Reported measurements

composition	value (experimental) [Cr fraction of the site]
Mn4Al11 (P-1): Site preference of Cr substituting for Mn in Mn4Al11: refined Cr occupancy of metal site M1 (0.391, 0.134, 0.337) in Mn2.26Cr1.74Al11, where 43.5% of the Mn is replaced. It is below the random value of 0.435, so Cr slightly avoids this site	0.36